PbTe0.65Se0.35 and Ba₂Cr₄GeSe₁₀ have forbidden gaps of 0.3 and 0.64 eV, respectively. Eg(EuErCuSe₃) = 1.79 eV. The accepted value for the forbidden gap of MgSrSnSe₄ is around 1.8 eV. For RhSeCl, Eg = 1.4 eV. Cd₄SiSe₆ is characterized by a forbidden gap of about 1.95 eV.